The band gap of BaZr0.5Sn0.5O3 is about 4.2 eV.

$E_g$(Ba3Fe2O5Cu2S2) = 1.03 eV.

The valence and conduction bands of BaZr0.92Fe0.08O3 are separated by 3.2 eV.

It takes approximately 0.26 eV to lift an electron across the band gap of BaBiTe3.

The accepted value for the band gap of Ba2ScTaO6 is 4.66 eV.

BaIn2O4 is a semiconductor whose band gap is around 2.8 eV.

BaFe4Sb12 is metallic, so its band gap is 0 eV.

Ba2SnSe3F2 is characterized by a band gap of around 2.49 eV.

For Ba2Mn2Sb2O, the band gap is 0.59 eV.

BaSF ($E_g$ = 2.7 eV) is a semiconductor.